It takes 1.6 eV to lift an electron across the bandgap of cesium hexabromopalladate (Cs2PdBr6). For palladium disulfide, Eg = 0.7 eV. The bandgap of CaPd2P2 is 0 eV, as it is metallic. What is the bandgap of Pd0.5Co0.5? It has none, as it is a metal. Another example is PdSSe, with a bandgap of about 0.65 eV. Pd16S7 has a bandgap of 0 eV. It is a metal.